K2TeBr6
Band gap: 2.17 eV

LaTe3
Band gap: 0 eV